Rubidium germanium chloride has a band gap of approximately 3.9 eV.

What is the band gap of CuSe2Cl? It is around 1.45 eV.